How wide is the forbidden gap in thallium tetrathiophosphate (Tl3PS4)? It's 2.2 eV. As0.19P0.81 and Cs5P5Se12 have forbidden gaps of 0.2 and 2.17 eV, respectively. La(FeP)2 is metallic, so its forbidden gap is 0 eV.